| Crystal | Eg (eV) |
|---|---|
| Ho2S3 | 2.58 |
| Bi2Te1.5S1.5 | 0.2 |
| SnS1.2Se0.8 | 1.71 |
| MgMo6S8 | 0 |
| Zn3In2S6 | 2.81 |
| CoC2(SN)2 | 3.2 |